Cs3Sb0.96Bi1.04Cl9 has a 2.83 eV band gap.

Caesium triborate (CsB3O5) possesses a band gap of about 7.42 eV.